Experimental results

- CuFeS2 (I-42d, powder, chalcopyrite, tetragonal, 300 K): pressure derivative of bulk modulus: value (measured) 2 1
- SrClF (P4/nmm, 5 K): EPR g factor, with the field perpendicular to c, of the spin-1/2 tetragonal (C4v) La2+ centre (5d x2-y2 electron) on a Sr site in SrFCl at 5 K, in a crystal grown with typically 0.1-0.2% LaF3 and X-irradiated; the free electron's is 2.0023: value (measured) 1.8971 1